What is the bandgap of Sm(FeGe)₂? It has none, as it is a metal.

What is the bandgap of ferrous chromite (FeCr₂O₄)? It is approximately 2.5 eV.

Going from strontium iron niobate to ytterbium ferrite, the bandgap rises from 2.06 eV to 2.1 eV.

Sr₂FeGe₂S₆O is characterized by a bandgap of 2.24 eV.

Take the bandgap of K0.8Fe1.6Se2 to be approximately 0.5 eV.